| Crystal | Band gap (eV) |
|---|---|
| Cd0.9482Zn0.0518Te | 1.54 |
| Zn0.05Cd0.95S | 2.48 |
| CsCdGdSe3 | 2.6 |
| ZnCd2Se3 | 1.99 |